CeCo9Si4 is a metallic conductor, and has no bandgap.

CeSb is a metallic conductor, and has no bandgap.